| Compound | Eg (eV) |
|---|---|
| ZnCr2Se4 | 1.28 |
| Ba3Zn6(TeO6)(Si2O7)2 | 4.4 |
| SrZn2P2 | 1.7 |
| Cu2ZnSnS0.92Se3.08 | 1.19 |
| Ag0.25Zn0.75 | 0 |
| ZnI2 | 4.75 |